It takes 4.12 eV to lift an electron across the band gap of KPb2Br5. Cs2PdBr6 is a semiconductor with a band gap of approximately 1.6 eV. Cs3Sb2Br9 is a semiconductor whose band gap is around 2.36 eV. Take the band gap of CsPbBr2.1Cl0.9 to be approximately 2.47 eV. K2TeBr6 is known to have a band gap of about 2.17 eV. CuBr has a band gap of 2.99 eV.